| Compound | $E_g$ (eV) |
|---|---|
| La₂MoO₆ | 3.65 |
| BaZrN₂ | 1.97 |
| manganese silicon nitride | 3.5 |
| C₂₀H₆F₁₂N₂S₂ | 2.91 |